Some typical values of the band gap are 3.41 eV for NaLiZnS₂, 3.9 eV for NaInO₂, 5.5 eV for NaSc(SeO₃)₂, 0 eV for Na₃Cu₄S₄, 2.07 eV for Na0.2K0.8AsSe2, 1.27 eV for Na₃In₂P₃, 2.6 eV for Na₂GeSe₃, 3.1 eV for Na₂W₄O₁₃, 2.62 eV for Na₆Cd₇S₁₀ and 3.17 eV for Na₂In₂GeS₆.